Some typical values of the band gap are 0.25 eV for Pb0.97Ge0.03Se, 1.95 eV for Cu1.92Zn0.98Ge0.18Si0.85Se4, 3.2 eV for lead germanate (Pb5Ge3O11) and 2.58 eV for BaCdGeS4.